CeNiAsO is a metallic conductor, and has no band gap. YMnO₃ is a semiconductor whose band gap is 1.28 eV.